| formula | unit cell, experimental |
|---|---|
| MnP2H12C6O14 (P-1) | 9.82 Å³ per atom |
| Cs2UMo2O10 (Pbca) | a = 11.762 Å, b = 14.081 Å, c = 14.323 Å, 19.77 Å³ per atom |
| Ba0.9Ca0.1TiO3 (P4mm, 295 K) | a = 3.98 Å, c = 4.023 Å |
| Na3N (Pm-3m, 293 K) | a = 4.725 Å, 26.37 Å³ per atom |
| Li2.38In0.62Br3.92 (Fd-3m, powder, disordered inverse spinel, 300 K) | a = 11.026 Å |
| Cs2UCl6 (P-3m1) | a = 7.492 Å, c = 6.038 Å, 32.61 Å³ per atom |
| NaCl (Fm-3m, 298 K) | a = 5.64 Å, 22.43 Å³ per atom |
| CCl3 (Pnma, 293 K) | a = 11.536 Å, b = 10.179 Å, c = 6.401 Å, 23.49 Å³ per atom |
| C16H34ClInN4 (C2/c, 113 K) | 9.13 Å³ per atom |
| CeLaRhSi3 (P63/mmc, AlB2-derived hexagonal) | a = 8.25 Å, c = 8.546 Å |
| CsCu5S3 (Pmma, 300 K) | a = 9.636 Å, b = 3.955 Å, c = 8.949 Å, 18.95 Å³ per atom |
| RbAg5Se3 (P4/nbm) | a = 6.081 Å, c = 11.112 Å, 22.83 Å³ per atom |
| Cs3MnBr3Cl2 (I4/mcm, 293 K) | a = 9.499 Å, c = 15.089 Å |
| PH3O4 (P212121, 295 K) | a = 4.512 Å, b = 8.201 Å, c = 13.857 Å, 8.01 Å³ per atom |
| C7H10N2O2 (P-1) | 9.08 Å³ per atom |
| LiAlSi2O6 (C2/c, 293 K) | 9.73 Å³ per atom |